Some typical values of the band gap are 3.5 eV for Na2La2Ti3O10, 3.9 eV for ScCuCa0.03O2, 0 eV for KOs2O6, 2.75 eV for Bi2GaNbO7, 5.8 eV for hafnia (HfO2) and 1.67 eV for CrFeO3.